ZrCoSb (F-43m, polycrystal, 96% dense, 300 to 1073 K) was studied experimentally, and its linear thermal expansion coefficient equals 8.8 10⁻⁶/K.
As measured, Co0.1Ni0.9Zr2 (I4/mcm, 303 to 573 K) is found to have a linear thermal expansion coefficient of 11 10⁻⁶/K.